Tin selenide (SnSe) is characterized by a band gap of around 0.9 eV.

The conduction band of Rb2Ag2GeSe4 lies approximately 1.83 eV above its valence band.

The band gap of Pd17Se15 is 0 eV, as it is metallic.

$E_g$(magnesium selenide) = 4.05 eV.

Take the band gap of RhSe3 to be 0.7 eV.

With a band gap of approximately 1.35 eV, InSb2Se4Br is a semiconductor.

Zn0.9Mn0.1Ga2Se4 is a semiconductor. Its band gap is approximately 2.34 eV.

Cu2GeS0.6Se2.4 has a wider band gap (1.07 eV) than thallium monoselenide (TlSe) (0.74 eV).

CsSmGeSe4 is a semiconductor. Its band gap is approximately 2.2 eV.